What is the gap of Mo6Te6I2? It has none, as it is a metal. Another example is cesium triiodide, with a gap of about 1.79 eV. Antimony sulfoiodide is a semiconductor with a gap of 1.84 eV. Going from Ba1.764H2.529I to lithium iodate, the gap rises from 3.1 eV to 4.37 eV. The conduction band of cesium hexaiodoplatinate(IV) lies 1.3 eV above its valence band.